Going from Sr2F2Bi0.667S2 to MnF2, the energy gap rises from 1.85 eV to 9.0 eV.